BaPd(SeO3)2 is known to have a gap of around 2.15 eV. Cu1.95Zn1.1Sn0.96Se4 and Cu3TaSe4 have gaps of 1.01 and 2.35 eV, respectively. BaGa2SnSe6 possesses a gap of 1.95 eV. With a gap of about 3.9 eV, CuSeO3 is a wide-gap material. K2EuGeSe5 has a 1.84 eV gap.